For CsCdGdSe3, E_g = 2.6 eV. Consider Ba2Cd(BO2)6, which has a band gap of around 4.59 eV. It takes 1.57 eV to lift an electron across the band gap of Cd0.9Zn0.1Te. Cu2CdSiS4 (E_g = 2.45 eV) is a semiconductor. For Cd12Ge17B8O58, E_g = 4.27 eV. LiCdP's band gap is about 1.3 eV. With a band gap of 2.3 eV, CdFe2O4 is a semiconductor. Cd2P3I has a wider band gap (1.74 eV) than Cd0.877Zn0.123Te (1.58 eV). The conduction band of CdGa2Se4 lies 2.43 eV above its valence band.